The gap of CaPd2P2 is 0 eV, as it is metallic. How wide is the gap in Cs2InP2S7? It's about 3.24 eV. Another example is RuPAs, with a gap of around 0.8 eV. Mn3P is a metallic conductor, and has no gap.